For Pd3Te, the bandgap is zero. What is the bandgap of LaTe3? It has none, as it is a metal. AgGaTe2 is characterized by a bandgap of 1.32 eV. CoGeTe's bandgap is around 0.6 eV.